$E_g$(Li0.9Zn0.1Ge1.9Ga0.1N3) = 3.72 eV.

The band gap is 3.2 eV in K3Li2Nb5O15, against 2.54 eV in Li2EuGeS4.

Li3GaP2 exhibits a band gap of about 2.18 eV.

The conduction band of lithium nickel dioxide (LiNiO2) lies 0.4 eV above its valence band.

For barium lithium fluoride, $E_g$ = 9.8 eV.

Lithium cobalt(II) phosphate is a wide-gap material. Its band gap is approximately 4.6 eV.

Li2SrSiS4 is a wide-gap material whose band gap is about 3.94 eV.

Lithium indium sulfide (LiInS2) is characterized by a band gap of 3.57 eV.

Li2HfTeO6 is characterized by a band gap of 3.98 eV.